The bandgap in Mg3Sb1.2Bi0.8 amounts to 0.24 eV.

Bi2Te3 is a narrow-gap material. Its bandgap is about 0.15 eV.

The bandgap of BiOBr0.375I0.625 is 1.76 eV.

Si3(BiO3)4 is a wide-gap material with a bandgap of 4.35 eV.